Table 8. Band gap of some solids
Material	E_g (eV)
LaRhSi3	0
La2MnNiO6	1.4
CuLa3GeS7	2.57
Ir3La	0
LaNiO3	0
CdLa2O2Se2	3.3